compound, source, unit cell
"C2H5O2N (P32, 173 K)", measured, "a = 7.01 Å, c = 5.48 Å, 7.8 Å³ per atom"
"C6H9O5N4Cl (P-1, 223 K)", measured, 10.1 Å³ per atom